Some typical values of the band gap are 2.12 eV for CsZnLaTe3, 1.47 eV for Cu2.03Zn1.04Ge0.66Si0.31Se4, 1.66 eV for ZnSnP2 (chalcopyrite) and 2.87 eV for Li2ZnSnS4.